AgBr
Forbidden gap: 2.6 eV

Cs₂AgTlBr₆
Forbidden gap: 0.95 eV

CsPbBr1.2Cl1.8
Forbidden gap: 2.65 eV

RbBr
Forbidden gap: 7.4 eV